| Crystal | Band gap (eV) |
|---|---|
| Cu1.92Zn0.98Ge0.18Si0.85Se4 | 1.95 |
| RbCu2VS4 | 1.45 |